Experiments find that CaCd2As2 (P-3m1) has a unit cell of a = 4.391 Å, c = 7.184 Å, 23.99 Å³ per atom.
Experiments find that Yb3S2F4 (I4/mmm) has a unit cell of a = 3.846 Å, c = 18.842 Å, 15.48 Å³ per atom.
Experiment gives SrLi2SiS4 (I-42m, 296 K) a unit cell of c = 7.689 Å.
Experiment gives H10C6SN2O (Pna21, 293 K) a unit cell of a = 9.758 Å, b = 6.731 Å, c = 11.686 Å, 9.59 Å³ per atom.
Experiments find that Li2CoO2F (Fm-3m) has a unit cell of a = 4.04 Å.
Experiment gives Gd2FeAl4Ge2 (I4/mmm, polycrystal) a unit cell of a = 4.152 Å.
Experiments find that Mo2.85Al1.91Si4.81 (P6222) has a unit cell of a = 4.693 Å, c = 6.551 Å.
Experiments find that Be2SiO4 (R-3, 298 K) has a unit cell of a = 12.438 Å, c = 8.231 Å, 8.75 Å³ per atom.
Experiment gives LaAl3Ni2 (Cmcm) a unit cell of a = 10.173 Å, b = 7.834 Å, c = 5.137 Å, 17.06 Å³ per atom.
Experiments find that UOs2Si2 (I4/mmm) has a unit cell of c = 9.648 Å.
Experiment gives Ho2Sb5 (P21/m) a unit cell of 27.37 Å³ per atom.
Experiment gives C12H7FO3 (P-1, 120 K) a unit cell of 9.84 Å³ per atom.
Experiments find that Tm2Ir2O7 (Fd-3m, powder, pyrochlore, 300 K) has a unit cell of a = 10.14 Å.
Experiments find that Tm0.25Tb0.75Al2 (Fd-3m, 295 K) has a unit cell of a = 7.843 Å.
Experiment gives Sr2GaNbO6 (I4/m, powder) a unit cell of c = 7.896 Å.
Experiments find that Ag8SnSe6 (Pmn21) has a unit cell of a = 7.917 Å, b = 7.822 Å, c = 11.045 Å, 22.80 Å³ per atom.